K2BaP2S6 exhibits a bandgap of 4.1 eV.

CrPS4 (C2) exhibits a bandgap of 2.0 eV.

Ni3(PO4)2 has a bandgap of 4.74 eV.

Ge30P16Te8 (E_g = 0.62 eV) is a semiconductor.

What is the bandgap of GaAs0.6P0.4? It is 1.91 eV.

The bandgap of LuPO4 is 8.27 eV.